With a bandgap of around 3.34 eV, K10Zn4Ge4S17 is a wide-gap material.

KV3O8 is a semiconductor with a bandgap of 1.91 eV.

For K2Ce(PO4)2, E_g = 2.46 eV.

Take the bandgap of K2Cd3Te4 to be around 2.26 eV.